InSb (F-43m, zinc blende): linear change of band gap with Bi content, dE/dx, in InSb1-xBix by measurement -> value -36 meV/at.% Bi